CoTa2O6 ($E_g$ = 3.22 eV) is a wide-gap material.

UCoSn is a metal ($E_g$ = 0 eV).

For CoSb2, the band gap is 0.17 eV.

$E_g$(CoSb3) = 0.23 eV.

For CoU6, the band gap is zero.

YCoC is a metal ($E_g$ = 0 eV).

What is the band gap of CoB? It has none, as it is a metal.

Ba2CoWO6 has a 2.46 eV band gap.

BiCoO3 is a semiconductor with a band gap of about 1.7 eV.

BaCo2Al9 is metallic, so its band gap is 0 eV.